Measured properties

## KH7(CO)3 (C2/m, 173 K)
Experimental results
unit cell: a = 7.55 Å, b = 7.26 Å, c = 9.07 Å

## Fe3Ni (Fm-3m)
Experimental results
unit cell: a = 3.58 Å

## Ag3AuSe2 (I4132)
Experimental results
unit cell: a = 9.96 Å, 20.6 Å³ per atom

## LuAl8Fe4 (I4/mmm)
Experimental results
unit cell: a = 8.73 Å, c = 5.04 Å, 14.8 Å³ per atom

## Cs2K2B10O17 (C2/c)
Experimental results
unit cell: 13.2 Å³ per atom

## FeMn3V8O16 (Fd-3m)
Experimental results
unit cell: a = 8.48 Å

## C10H14Cl2N2O2Pd (P-1, 296 K)
Experimental results
unit cell: 10.9 Å³ per atom

## CdC2O4 (P21/c, 293 K)
Experimental results
unit cell: 11.7 Å³ per atom

## SiO2 (P3221)
Experimental results
unit cell: a = 4.9 Å, c = 5.4 Å, 12.5 Å³ per atom

## RbNpCuS3 (Cmcm, 100 K)
Experimental results
unit cell: a = 3.96 Å, b = 14.37 Å, c = 10.22 Å, 24.3 Å³ per atom

## Nd4Sb3 (I-43d)
Experimental results
unit cell: a = 9.41 Å, 29.7 Å³ per atom

## Ba5Ta4O15 (P-3m1, 298 K)
Experimental results
unit cell: a = 5.79 Å, c = 11.82 Å, 14.3 Å³ per atom